Bi₂Te₂S has a band gap of approximately 0.22 eV. How wide is the band gap in Sr2F2Bi0.667S2? It's about 1.85 eV.